Bandgap
- RbPb₂Cl₂Br₃: 3.62 eV
- Pb₂TiOF(SeO₃)₂Cl: 3.34 eV
- CuBiSCl₂: 1.44 eV
- CsPbBr0.9Cl2.1: 2.72 eV
- Bi₁₂O₁₅Cl₆: 2.54 eV
- CuTeCl: 1.4 eV
- Sr₃Fe₂Cl₂O₅: 2.2 eV
- Cs₄MnSb₂Cl₁₂: 2.98 eV
- CsSnBrCl₂: 2.42 eV
- Cs₂AgTlCl₆: 1.96 eV